With an energy gap of approximately 7.08 eV, gadolinium orthoaluminate is an insulator.

How wide is the energy gap in CaV2O4? It's 0.07 eV.